| Material | Band-gap energy (eV) |
|---|---|
| Cs2AgF4 | 2.2 |
| CdF2 | 8.0 |
| C28H20F4N6 | 0.81 |
| LiSrAlF6 | 10.4 |
| SrFBiS2 | 1.07 |
| SbF3 | 4.3 |